The band gap is 0.16 eV for Cd0.2595Hg0.7405Te, 0.33 eV for PbTe0.5Se0.35S0.15, 1.95 eV for Li2TeS3 and 1.45 eV for ThTeO.